BaSe₃ is characterized by a gap of 1.6 eV. Going from SrScCuS₃ to Sc₂S₃, the gap rises from 2.24 eV to 2.8 eV. What is the gap of ScPdSb? It is about 0.23 eV. What is the gap of ScPdSi? It has none, as it is a metal. Consider ScV0.5P0.5O4, which has a gap of 3.46 eV. ScTc₂ is a metallic conductor, and has no gap. With a gap of 2.95 eV, Sr₂ScO₃CuSe is a semiconductor. With a gap of 6.0 eV, Y₃Sc₂Al₃O₁₂ is an insulator. Take the gap of ScP to be 1.1 eV.